How wide is the band gap in SnS1.7Se0.3? It's 1.87 eV. BaSr2Sc2Cu2S2O5's band gap is around 3.21 eV.